Sn₃PO₄F₃
Band gap: 4.31 eV

scandium(III) phosphate
Band gap: 7.2 eV

yttrium phosphide (YP)
Band gap: 1.0 eV

zinc phosphide (Zn₃P₂)
Band gap: 1.5 eV

EuNi₂P₄
Band gap: 0 eV

gallium(III) phosphate (GaPO₄)
Band gap: 7.1 eV